Laboratory data

| formula | refractive index, measured |
|---|---|
| Tl2ZnS2O14H12 (P21/c, powder, at 589 nm, greatest principal value) | 1.6 |
| CdSb (Pbca, at 3000 nm, least principal value) | 4.5 |